Values from experiment

| composition | value [% of site occupancy], experimental |
|---|---|
| Ge2Sb2Te5 (P-3m1, 293 K): Share of the inner cation site (near the centre of the nine-layer slab) occupied by Sn in trigonal Ge1.3Sn0.7Sb2Te5, where Sn replaces 35% of the Ge; the rest of this site is 47.2% Ge and 40.2% Sb | 12.6 |